Measured properties

In the laboratory, CeRhIn5 (P4/mmm, powder, tetragonal HoCoGa5 type, 10 K) shows a bulk modulus of 78.2 GPa. In the laboratory, NaAl0.74Fe0.26Si2O6 (C2/c) shows a bulk modulus of 130.4 GPa. According to lab measurements, MnAsRh (P-62m) has a bulk modulus of 117.2 GPa. According to lab measurements, Ta (Im-3m) has a bulk modulus of 191.6 GPa. In the laboratory, CaTiO3 (Pnma) shows a bulk modulus of 170 GPa. In the laboratory, Ce (Fm-3m, polycrystal) shows a bulk modulus of 20.5 GPa. According to lab measurements, MgZn2 (P63/mmc) has a bulk modulus of 60.2 GPa. In the laboratory, Nb2SnC (P63/mmc, powder, 211 MAX phase, hexagonal, 300 K) shows a bulk modulus of 180 GPa. According to lab measurements, C (P63/mmc, graphite) has a bulk modulus of 33.8 GPa. According to lab measurements, SnTe (Fm-3m) has a bulk modulus of 37.8 GPa. In the laboratory, La2.81Te4 (I-43d, 295 K) shows a bulk modulus of 50 GPa. According to lab measurements, Be (P63/mmc, hexagonal close-packed (alpha), 300 K) has a bulk modulus of 109.9 GPa. In the laboratory, BeO (P63mc) shows a bulk modulus of 224.4 GPa. In the laboratory, TlInTe2 (I4/mcm, powder, tetragonal TlSe-type (B37)) shows a bulk modulus of 19.4 GPa. According to lab measurements, CsYbSe2 (P63/mmc, powder, 295 K) has a bulk modulus of 45.8 GPa. In the laboratory, LaS (Fm-3m, powder) shows a bulk modulus of 89 GPa.